Table 3. Bandgap of some solids
Material	E_g (eV)
Sr2ZnO2Cl2	3.66
CuBiSCl2	1.44